Band gap
- Ge38Sb8I8: 1.16 eV
- BiTeI: 0.38 eV
- K2TeI6: 1.38 eV
- PbI2: 2.32 eV